| Crystal | Eg (eV) |
|---|---|
| ScNiSb | 0.38 |
| Sn₂SbS₂I₃ | 1.5 |
| Cs3Sb1.7Bi0.3Cl9 | 2.85 |
| Sb₂Zr₃ | 0 |